Table 5. Gap of some solids
Material	E_g (eV)
SnS1.6Se0.4	1.9
Cs₂Sn₂S₆	2.44
SnTa₃	0
Cs2SnCl5.6Br0.4	3.87
MgSrSnSe₄	1.8
SnMo₆S₆Se₂	0